Cobalt diarsenide (Eg = 0.35 eV) is a narrow-gap material.

RbEuAsS3's band gap is 2.0 eV.

Diarsenic triselenide (As2Se3) exhibits a band gap of 2.1 eV.

What is the band gap of Ca4Al2O6Fe2As2? It has none, as it is a metal.